ZrSe₂
Band-gap energy: 1.2 eV

HfZr₂
Band-gap energy: 0 eV

Zr₅Sb₃
Band-gap energy: 0 eV

Zr₅Pt₃
Band-gap energy: 0 eV

Zr
Band-gap energy: 0 eV

Bi₂Zr₂O₇
Band-gap energy: 2.27 eV

Zr₂Fe
Band-gap energy: 0 eV

BaHf0.365Zr0.635S3
Band-gap energy: 1.89 eV

BaZr0.92Fe0.08O3
Band-gap energy: 3.2 eV

NaZrCuS₃
Band-gap energy: 1.4 eV